compound	unit cell (measured)
Sr2Ti2As2OF2 (I4/mmm)	c = 19.42 Å
Pr2CuSi3 (P6/mmm)	a = 4.052 Å, c = 4.255 Å
Mn0.95Fe0.05NiGe (P63/mmc, 300 K)	a = 4.081 Å, c = 5.391 Å
SrRuO3 (Pnma, powder, orthorhombic perovskite, Pnma setting)	a = 5.532 Å, b = 7.849 Å, c = 5.573 Å